- MgV2O5 (Cmcm): highest zone-centre phonon (lab-measured) 1000 cm⁻¹
- SiO2 (P3221, 1.5 K): highest zone-centre phonon (lab-measured) 1160 cm⁻¹
- Zn0.79Mn0.21Se (F-43m, 80 K): highest zone-centre phonon (lab-measured) 225 cm⁻¹
- CuInS2 (I-42d, film, chalcopyrite, 300 K): highest zone-centre phonon (lab-measured) 324 cm⁻¹
- MgV2O6 (C2/m, powder, monoclinic brannerite-type, 300 K): highest zone-centre phonon (lab-measured) 922 cm⁻¹
- C2H2N4O12 (P21/c, 298 K): highest zone-centre phonon (lab-measured) 3000 cm⁻¹
- Ni(OH)2 (P-3m1, powder, beta, brucite type, 300 K): highest zone-centre phonon (lab-measured) 3640 cm⁻¹
- NaH (Fm-3m, powder): highest zone-centre phonon (lab-measured) 500 cm⁻¹